What is the band gap of Cd3P2? It is 0.55 eV. It takes 1.53 eV to lift an electron across the band gap of Cd0.9716Zn0.0284Te. Hg0.8Cd0.2Te (Eg = 0.17 eV) is a narrow-gap material. The accepted value for the band gap of CdSe is around 1.74 eV.